The conduction band of Li2MnO3 lies about 2.17 eV above its valence band.

For Cu2PbO2, the band gap is 1.7 eV.

What is the band gap of lithium metaborate? It is about 7.56 eV.

Another example is Cu3NaSn2O6, with a band gap of 2.2 eV.

What is the band gap of stannous oxide? It is about 0.7 eV.

U3F12(H2O) is known to have a band gap of 3.8 eV.